Sb5O7I
Band-gap energy: 3.3 eV

mercury(II) bromide iodide
Band-gap energy: 2.7 eV

Cs2Sn2Br3I3
Band-gap energy: 1.56 eV

Ba1.8H2.6I
Band-gap energy: 3.1 eV